Experimental results

## Ti0.03Zr0.97B2 (P6/mmm, 99.6% dense, 298 K)
Lab-measured results
resistivity: 7.73 μΩ cm

## Fe2.96Ir13.04 (Fm-3m, 295 K)
Lab-measured results
resistivity: 21.2 μΩ cm

## FeGe2 (I4/mcm, in the basal plane, 295 K)
Lab-measured results
resistivity: 72 μΩ cm

## HoNi2B2C (I4/mmm, in the basal plane, 295 K)
Lab-measured results
resistivity: 43.7 μΩ cm

## ErNi2B2C (I4/mmm, in the basal plane, 295 K)
Lab-measured results
resistivity: 47.8 μΩ cm

## HfN (Fm-3m, 295 K)
Lab-measured results
resistivity: 33 μΩ cm

## Cr (Im-3m, polycrystal, 293 K)
Lab-measured results
resistivity: 12.5 μΩ cm

## W (Im-3m, polycrystal, 293 K)
Lab-measured results
resistivity: 5.28 μΩ cm

## URhIn5 (P4/mmm, along c, 295 K)
Lab-measured results
resistivity: 170 μΩ cm

## MoO2 (P21/c, monoclinic, 300 K)
Lab-measured results
resistivity: 96 μΩ cm

## Rh (Fm-3m, polycrystal, 273 K)
Lab-measured results
resistivity: 4.3 μΩ cm

## ZrAs (P63/mmc, powder, 300 K)
Lab-measured results
resistivity: 393 μΩ cm

## MnSi (P213, cubic B20, 295 K)
Lab-measured results
resistivity: 180 μΩ cm

## Sr(FeAs)2 (I4/mmm, along c, 295 K)
Lab-measured results
resistivity: 1790 μΩ cm

## ZrB12 (Fm-3m, cubic dodecaboride (UB12 type), 300 K)
Lab-measured results
resistivity: 17.95 μΩ cm

## LaBi (Fm-3m, 300 K)
Lab-measured results
resistivity: 49.5 μΩ cm

## W0.964O0.032N0.004 (Pm-3n, film, 14 nm, 295 K)
Lab-measured results
resistivity: 160 μΩ cm

## SrRuO3 (Pnma, film, 70 nm, perovskite, pseudocubic epitaxial film, 300 K)
Lab-measured results
resistivity: 210 μΩ cm

## URhIn5 (P4/mmm, in the basal plane, 295 K)
Lab-measured results
resistivity: 180 μΩ cm

## PtGa2 (Fm-3m, 293 K)
Lab-measured results
resistivity: 19.05 μΩ cm

## TaPdTe5 (Cmcm, layered orthorhombic, along a, 300 K)
Lab-measured results
resistivity: 33 μΩ cm

## Ba(NiAs)2 (I4/mmm, in the basal plane, 295 K)
Lab-measured results
resistivity: 70 μΩ cm

## NiPtSi (P-62m, polycrystal, 300 K)
Lab-measured results
resistivity: 273 μΩ cm

## Sn (I41/amd, along c, 273 K)
Lab-measured results
resistivity: 13.08 μΩ cm